When Cr3P (I-4, powder, 298.15 K) is measured, the formation enthalpy is -184.2 kJ/mol.
When Ni2MnAl (Pm-3m) is measured, the formation enthalpy is -128 kJ/mol.
When CsClO3 (R3m, 298.15 K) is measured, the formation enthalpy is -411.7 kJ/mol.
Researchers measured FeCl3 (R-3, powder, 298.15 K) and found that its formation enthalpy is -395.6 kJ/mol.
Researchers measured SnO2 (P42/mnm, 298 K) and found that its formation enthalpy is -580.9 kJ/mol.
Researchers measured Y2.96Th0.04Fe5O12 (Ia-3d, doped, cubic garnet, 298 K) and found that its formation enthalpy is -4986 kJ/mol.
When Cs2NaPuCl6 (Fm-3m, ideal cryolite (elpasolite), cubic, 298 K) is measured, the formation enthalpy is -2292 kJ/mol.
Researchers measured GaRu (Pm-3m, powder) and found that its formation enthalpy is -70.8 kJ/mol.
Researchers measured YOs2 (P63/mmc, powder) and found that its formation enthalpy is -74.4 kJ/mol.
Researchers measured FePt (P4/mmm) and found that its formation enthalpy is -46 kJ/mol.
Researchers measured Co4(CO)12 (Pccn, 298 K) and found that its formation enthalpy is -1845 kJ/mol.
Researchers measured LaZn13 (Fm-3c, give or take 0.023, at 298 K, by solution calorimetry in tin) and found that its formation enthalpy is -277 kJ/mol.
When Na2WO4 (Fd-3m, 298 K) is measured, the formation enthalpy is -1542 kJ/mol.
When KBF4 (Pnma, 298 K) is measured, the formation enthalpy is -1884 kJ/mol.
Researchers measured TiFe (Pm-3m, at 298 K, by solution calorimetry) and found that its formation enthalpy is -45 kJ/mol.
When DyFeO3 (Pnma, 298.15 K) is measured, the formation enthalpy is -1370 kJ/mol.
Researchers measured LaAl3 (P63/mmc, powder) and found that its formation enthalpy is -176 kJ/mol.
Researchers measured CdCl2 (R-3m, 298 K) and found that its formation enthalpy is -391 kJ/mol.
When ThCo5 (P6/mmm) is measured, the formation enthalpy is -102 kJ/mol.
When CrCl2 (Pnnm, 298 K) is measured, the formation enthalpy is -398 kJ/mol.
When CoS0.89 (Fm-3m) is measured, the formation enthalpy is -94.61 kJ/mol.
When LuClO (R-3m) is measured, the formation enthalpy is -987.3 kJ/mol.
Researchers measured ZnS (F-43m) and found that its formation enthalpy is -206.1 kJ/mol.
When Cr3P (I-4, give or take 0.017, at 298 K, from vapour pressures by Knudsen effusion) is measured, the formation enthalpy is -184 kJ/mol.